For SrHgGeSe4, $E_g$ = 2.42 eV.

The conduction band of Cd0.2595Hg0.7405Te lies 0.16 eV above its valence band.

The band gap in HgI2 (tetragonal) amounts to 2.13 eV.

In0.4Ga1.6HgSe4 exhibits a band gap of 1.99 eV.

The band gap of Cs2HgSe2 is about 2.9 eV.

$E_g$(Hg3In2Te6) = 0.72 eV.